Experimental results

[experimental] Mo4.5Re0.5Si3 (I4/mcm, tetragonal D8m (W5Si3 type), 300 K): unit cell = a = 9.623 Å, c = 4.897 Å
[experimental] SiNi2 (P63/mmc): unit cell = a = 3.836 Å, c = 4.948 Å, 10.51 Å³ per atom
[experimental] K2AgSbS4 (Pnn2): unit cell = a = 10.348 Å, b = 10.522 Å, c = 7.946 Å, 27.04 Å³ per atom
[experimental] CuSnPd2 (Pmmm): unit cell = a = 3.94 Å
[experimental] Cu2Ag2O3 (I41/amd): unit cell = a = 5.886 Å, c = 10.687 Å, 13.22 Å³ per atom
[experimental] La2Zr1.4Ce0.6O7 (Fd-3m, 99.4% dense): unit cell = a = 10.873 Å
[experimental] TmTe3 (Cmcm, 300 K): unit cell = a = 4.272 Å, b = 25.19 Å, c = 4.28 Å, 28.79 Å³ per atom
[experimental] TiInCu2 (Fm-3m): unit cell = a = 6.222 Å, 15.05 Å³ per atom